{"formula": "Na4Br2O (I4/mmm)", "source": "experimental", "unit cell": "a = 4.521 Å, c = 14.908 Å"}
{"formula": "VPt2 (Immm, powder)", "source": "experimental", "unit cell": "a = 2.724 Å"}
{"formula": "Cs3TaS4 (Pnma, 153 K)", "source": "experimental", "unit cell": "a = 9.921 Å, b = 11.507 Å, c = 9.941 Å, 35.46 Å³ per atom"}
{"formula": "NaFe(MoO4)2 (C2/c)", "source": "experimental", "unit cell": "a = 9.87 Å, b = 5.31 Å, c = 13.57 Å"}
{"formula": "C8H28F6N2O4V2 (P-1)", "source": "experimental", "unit cell": "a = 7.012 Å, b = 8.119 Å, c = 9.047 Å"}
{"formula": "Ti2SC (P63/mmc, powder, 300 K)", "source": "experimental", "unit cell": "a = 3.205 Å, c = 11.19 Å"}
{"formula": "C3H5ON (P-1)", "source": "experimental", "unit cell": "8.37 Å³ per atom"}
{"formula": "K14ZnGe16 (Pmn21, 150 K)", "source": "experimental", "unit cell": "a = 20.136 Å, b = 6.993 Å, c = 14.04 Å, 31.89 Å³ per atom"}
{"formula": "ErCuAs2 (P4/nmm, powder)", "source": "experimental", "unit cell": "a = 3.865 Å"}
{"formula": "NaV2O5 (Pmn21)", "source": "experimental", "unit cell": "a = 3.611 Å, b = 4.797 Å, c = 11.318 Å, 12.25 Å³ per atom"}
{"formula": "LaH2 (Fm-3m)", "source": "experimental", "unit cell": "a = 5.663 Å"}
{"formula": "Ba0.8Sr0.2TiO3 (P4mm, 295 K)", "source": "experimental", "unit cell": "a = 3.98 Å, c = 4.005 Å"}
{"formula": "GaFe2Mn (Pm-3m, powder, 295 K)", "source": "experimental", "unit cell": "a = 3.702 Å"}
{"formula": "Te3As2SO2F12 (P-1, 125 K)", "source": "experimental", "unit cell": "17.28 Å³ per atom"}
{"formula": "K2ZrF6 (Cmcm)", "source": "experimental", "unit cell": "a = 6.58 Å, b = 11.4 Å, c = 6.94 Å, 14.46 Å³ per atom"}
{"formula": "PrCoAsO (P4/nmm, powder, 300 K)", "source": "experimental", "unit cell": "a = 4.001 Å, c = 8.35 Å"}
{"formula": "C6H9O4F (P212121, 150 K)", "source": "experimental", "unit cell": "a = 7.357 Å, b = 8.286 Å, c = 11.789 Å, 8.98 Å³ per atom"}
{"formula": "AlCu (C2/m)", "source": "experimental", "unit cell": "14.03 Å³ per atom"}
{"formula": "CsCeCuS3 (Cmcm, 173 K)", "source": "experimental", "unit cell": "a = 4.024 Å, b = 15.154 Å, c = 10.353 Å"}
{"formula": "C14H24Si2 (C2/m, 173 K)", "source": "experimental", "unit cell": "a = 14.083 Å, b = 10.649 Å, c = 5.723 Å"}
{"formula": "LiH7C4O6 (P21/c, 100 K)", "source": "experimental", "unit cell": "9.05 Å³ per atom"}
{"formula": "C6H7O2N4Cl (P21/c, 100 K)", "source": "experimental", "unit cell": "10.42 Å³ per atom"}
{"formula": "C16H12Cl2CoN8 (P-1, 295 K)", "source": "experimental", "unit cell": "11.70 Å³ per atom"}
{"formula": "K2TaCl6 (Fm-3m, 298 K)", "source": "experimental", "unit cell": "a = 9.978 Å"}
{"formula": "Sm2Cu4Sn5 (I4mm)", "source": "experimental", "unit cell": "a = 4.431 Å, c = 25.073 Å, 22.38 Å³ per atom"}
{"formula": "Li2SO4 (P21/c)", "source": "experimental", "unit cell": "a = 8.474 Å"}
{"formula": "CoTeMoO6 (P21212, 293 K)", "source": "experimental", "unit cell": "a = 5.057 Å"}
{"formula": "C6H16N2AgBiBr6 (P-3m1, powder, trigonal, 1D rods of face-sharing octahedra)", "source": "experimental", "unit cell": "a = 8.619 Å, c = 7.242 Å"}
{"formula": "Hg4OF6 (P63mc)", "source": "experimental", "unit cell": "a = 7.746 Å, c = 6.008 Å, 14.19 Å³ per atom"}
{"formula": "Tb2TiAl3 (R-3m, powder, 295 K)", "source": "experimental", "unit cell": "c = 13.51 Å"}
{"formula": "SrGe2 (P-3m1)", "source": "experimental", "unit cell": "a = 4.104 Å, c = 5.165 Å"}
{"formula": "Ga1.625In0.375O3 (C2/m, monoclinic beta-Ga2O3 type, C2/m setting)", "source": "experimental", "unit cell": "a = 12.47 Å, b = 3.102 Å, c = 5.869 Å"}